Bandgap
- CeErS₃: 1.3 eV
- copper tantalum sulfide: 2.75 eV
- Cu₆PS₅Br: 2.2 eV
- C₂₀H₆F₁₂N₂S₂: 2.91 eV
- boron monosulfide (BS): 3.1 eV
- thallium bismuth disulfide (TlBiS₂): 0.4 eV
- NaZrCuS₃: 1.4 eV
- Cu1.10Ga1.09Ge0.91S4: 2.49 eV
- Rb₆(PS₅)(P₂S₁₀): 2.3 eV
- cadmium indium sulfide: 2.28 eV